- GaN (P63mc, film): Thermal ionisation energy of the shallow oxygen donor (O on the N site) in GaN, measured downward from the conduction band edge, at donor densities of 1e18 to 4e18 cm-3; uncertainty 2 meV: value (experimental) 27 meV
- AlSb (F-43m): Binding (ionisation) energy of the Te donor in AlSb from the Hall effect: depth of the donor level below the conduction band minimum (positive = inside the gap), dilute doping: value (experimental) 68 meV